Bi4Ge3O12 exhibits a gap of around 4.1 eV. Pb0.97Ge0.03Se has a gap of 0.25 eV.